Reported measurements

composition	unit cell (measured)
CuH9C4SCl (P21/c, 217 K)	9.80 Å³ per atom
K3Nb3Si2O13 (P-62m)	a = 9.032 Å, c = 8.041 Å, 13.53 Å³ per atom
Pr2BiO2 (I4/mmm, powder)	a = 4.014 Å
HfGeIr (Pnma, polycrystal, 295 K)	a = 6.49 Å, b = 4.014 Å, c = 7.52 Å
Cs2PdCl4 (P4/mmm)	a = 7.438 Å, c = 4.656 Å
Fe3P2O8 (P21/c, 10 K)	11.48 Å³ per atom
KLiTe (P4/nmm, powder)	a = 4.839 Å
FeMnV4O8 (Fd-3m)	a = 8.465 Å
YbV4O8 (P21/c, 100 K)	10.65 Å³ per atom
SmCoPO (P4/nmm, powder, 295 K)	a = 3.877 Å, c = 8.072 Å
SrAl4O7 (C2/c)	a = 13.039 Å, b = 9.011 Å, c = 5.536 Å
C6H18O7N4S2 (P-1)	8.77 Å³ per atom
La3Pt4Zn4 (Immm)	a = 14.399 Å, b = 7.481 Å, c = 4.157 Å
CuH16C4I6N4 (Ibam, 293 K)	a = 7.49 Å, b = 13.4 Å, c = 18.639 Å, 15.09 Å³ per atom
C2S7Cl6 (P-1)	25.15 Å³ per atom
LiVNiO4 (Fd-3m)	a = 8.223 Å
Ba7Fe6S14 (C2/c)	25.48 Å³ per atom
HfB2 (P6/mmm, powder)	c = 3.471 Å
BP (F-43m, powder, zinc blende)	a = 4.536 Å
Hg2P2H4O9 (P-1)	11.19 Å³ per atom
C10H4F3O3 (P-1, 150 K)	11.44 Å³ per atom
Bi4RuI2 (I4/m)	a = 11.839 Å, c = 6.697 Å
NdFeAsO (P4/nmm)	c = 8.595 Å
Al2Mo3C (P4132, 300 K)	a = 6.864 Å
Na2GaNiF7 (Imma, powder)	a = 7.181 Å, b = 10.243 Å, c = 7.426 Å
Sr3SiO (Pnma)	c = 7.125 Å
AgC5O4N2H6Cl (P-1, 113 K)	11.17 Å³ per atom
CoCr2O4 (Fd-3m, powder, cubic normal spinel, 300 K)	a = 8.333 Å
Ba2ScNbO6 (Pm-3m)	a = 4.117 Å
Mg(RhO2)2 (Fd-3m, powder)	a = 8.53 Å
SmRu4B4 (I41/acd)	a = 7.491 Å, c = 15.06 Å
ThOs4As12 (Im-3)	a = 8.518 Å